Pb2Pd(SeO3)2Cl2 is characterized by a band gap of 1.96 eV. The band gap in La5As2S9Cl3 amounts to 2.87 eV.